According to lab measurements, Ca5Bi2(NH)2 (Pbam, powder, UV-vis reflectance) has a band gap of 0.94 eV.
According to lab measurements, BaCu2SnSe4 (Ama2, powder) has a band gap of 1.72 eV.
According to lab measurements, CuIn0.925Ga0.075Se2 (I-42d, nanostructure, room-temperature optical absorption) has a band gap of 1.18 eV.
According to lab measurements, ScV0.4P0.6O4 (I41/amd, diffuse reflectance, 295 K) has a band gap of 3.61 eV.
According to lab measurements, CuGaTe2 (I-42d, film, optical absorption) has a band gap of 1.23 eV.
In the laboratory, CeErS3 (Pnma, diffuse reflectance) shows a band gap of 1.3 eV.
According to lab measurements, LiAlSe2 (Pna21, powder, optical band gap) has a band gap of 3.6 eV.
In the laboratory, WSe2 (P63/mmc) shows a band gap of 1.23 eV.
In the laboratory, Zn0.85Cr0.15O (P63mc, doped, wurtzite, UV-Vis diffuse reflectance) shows a band gap of 3.09 eV.
According to lab measurements, Cu0.675Ga0.62Ge0.365S2 (I-42d, diffuse reflectance, 295 K) has a band gap of 2.24 eV.
According to lab measurements, GaAs0.7P0.3 (P63mc, nanostructure, photoluminescence peak wavelength of the band-edge emission, 4 K) has a band gap of 1.8 eV.
In the laboratory, Cu2ZnSnS1.84Se2.16 (I-4, spectroscopic ellipsometry) shows a band gap of 1.27 eV.
In the laboratory, ZnCu2GeS4 (Pmn21, polarized absorption, 300 K) shows a band gap of 2.02 eV.
In the laboratory, Cs2PtI6 (Fm-3m, powder, experimental gap) shows a band gap of 1.3 eV.
According to lab measurements, Zn0.95Co0.05O (P63mc, doped, wurtzite, UV-vis diffuse reflectance) has a band gap of 3.52 eV.
In the laboratory, GaSb (F-43m, film, diffuse reflectance) shows a band gap of 0.67 eV.